Table 3. Band gap of some solids
Material	E_g (eV)
BaY2NiO5	2.3
RbNi2Se2	0
TiNi2Sn	0
Ni	0
Li2NiSn3S8	1.35
Ni3Sn	0
NiSbS	0
CeAl4Ni	0
CoNi2S4	0
DyNiSb	0.13